Ti0.2Ta0.8S2 has a band gap of 0 eV. It is a metal. Going from CuSnCrS4 to Rb6(PS5)(P2S10), the band gap rises from 0.9 eV to 2.3 eV. The band gap is 3.2 eV in FeC2(SN)2, against 1.5 eV in Pb5Sb8S17. The band gap in cadmium thioindate (CdIn2S4) amounts to approximately 2.28 eV.